The conduction band of TmV2BiO8 lies around 2.61 eV above its valence band. CuBi(PSe3)2 has a bandgap of about 1.2 eV. It takes 1.32 eV to lift an electron across the bandgap of bismuth selenoiodide (BiSeI). BiZn2VO6 has a bandgap of around 2.4 eV. Take the bandgap of Bi2InTaO7 to be approximately 2.81 eV. Bi0.5Y0.5VO4 ($E_g$ = 2.7 eV) is a semiconductor. $E_g$(BiRhO3) = 1.3 eV. Going from BiCuSeO to Ca4Bi6O13, the bandgap rises from 0.8 eV to 2.82 eV. The accepted value for the bandgap of Bi0.6Sb1.4Te3 is about 0.18 eV.